Thorium disilicide has a band gap of 0 eV. It is a metal.

Sr2CaTeO6 is a wide-gap material. Its band gap is approximately 3.75 eV.

How wide is the band gap in Ge8Sb2Te11? It's 0.58 eV.

Copper aluminum telluride (CuAlTe2) is a semiconductor. Its band gap is around 2.06 eV.